The band gap is 3.7 eV for barium monoselenide and 2.57 eV for Ba2AlSbS5.